MnBi (P63/mmc, in size, the intrinsic part, with the magnetisation along c, from the anomalous Hall resistivity, on a single crystal) | experimental | anomalous hall conductivity 187 S/cm